RbAuCl₄ is a semiconductor whose energy gap is around 2.37 eV. Cs₂Au₂I₆ is a semiconductor with an energy gap of 1.31 eV. Yb₃In₃Ge₂Au has no energy gap: it is a metal. RbAu(IO₃)₄ is a semiconductor with an energy gap of 2.5 eV.